Values from experiment

- MnCO3 (R-3c, 298.15 K): heat capacity (experimental) 81 J/(mol K)
- PbS (Fm-3m, 298.15 K): heat capacity (experimental) 50 J/(mol K)
- NiAl (Pm-3m, 300 K): heat capacity (experimental) 46 J/(mol K)